| Crystal | Eg (eV) |
|---|---|
| lithium metagallate | 5.6 |
| LiH3(SeO3)2 | 4.9 |
| ThSO | 2.22 |
| Gd3Ga3Al2O12 | 5.96 |
| C24H26N2O2S2 | 2.74 |
| mercury oxide | 2.2 |